TbTaO₄
Band-gap energy: 4.0 eV

K₃Ta₃B₂O₁₂
Band-gap energy: 4.0 eV

RuSiTa
Band-gap energy: 0 eV

MnTa₄S₈
Band-gap energy: 0 eV

CaTa₄O₁₁
Band-gap energy: 4.4 eV

NaTaO₃
Band-gap energy: 4.0 eV